KTaN2 ($E_g$ = 2.5 eV) is a semiconductor. The band gap of potassium fluoride (KF) is approximately 10.8 eV. The valence and conduction bands of K3Ta2S11 are separated by 2.21 eV. Na0.2K0.8AsSe2 is a semiconductor. Its band gap is 2.07 eV. KSc(SeO3)2 is an insulator with a band gap of 5.4 eV. With a band gap of 2.7 eV, K2Hg3Ge2S8 is a semiconductor.